Band gap
- CoLa3: 0 eV
- PdCoO2: 0 eV
- Co2Sc: 0 eV
- YbIn5Co: 0 eV